Measured properties

As measured, C20H17F5N2O2 (P1, 293 K) is found to have a unit cell of 10.54 Å³ per atom. YHg3 (P63/mmc, powder, Mg3Cd type, hexagonal) was studied experimentally, and its unit cell equals a = 6.544 Å, c = 4.873 Å. LaOs4Sb12 (Im-3) was studied experimentally, and its unit cell equals a = 9.303 Å. Ca3B6H16O20 (C2/c) was studied experimentally, and its unit cell equals 8.21 Å³ per atom.